With a forbidden gap of 1.6 eV, Pb9As4S15 is a semiconductor. AlAs is a semiconductor with a forbidden gap of 2.16 eV. Another example is Pb14As6S23, with a forbidden gap of about 1.38 eV. CoAs is a metallic conductor, and has no forbidden gap.